| Material | Eg (eV) |
|---|---|
| SbTa3 | 0 |
| samarium tantalate | 3.68 |
| LaTa3O9 | 3.87 |
| ditantalum silicide | 0 |
| AgNb0.35Ta0.65O3 | 3.0 |
| Bi2InTaO7 | 2.81 |
| Ta2PdSe6 | 0 |
| terbium dodecaboride (TbB12) | 0 |
| PbTb2Te4 | 0.49 |
| RbTb2CuSe4 | 1.62 |